[measured] ZnO (P63mc, nanostructure, 300 K): Saturation magnetization at 300 K of ZnO nanoparticles with a nominal 6% Li per cation, more than half of it on Zn sites by XPS (the smallest value among 2-10% Li): value = 0.00872 emu/g